The conduction band of Sr₃V₂O₈ lies 3.75 eV above its valence band. LiVO₃ possesses a band gap of 3.1 eV. FeVO₄ and Pb₂V₃Se₅O₁₈ have band gaps of 2.1 and 3.14 eV, respectively.